For Li2CdSnSe4, the energy gap is about 2.2 eV. Se (hexagonal) and CsHgGdSe3 have energy gaps of 1.8 and 2.54 eV, respectively. TaAgSe2O7 is a wide-gap material. Its energy gap is about 3.55 eV. Bi2TeSe2 is known to have an energy gap of around 0.25 eV. How wide is the energy gap in NaInS1.5Se0.5? It's 2.89 eV.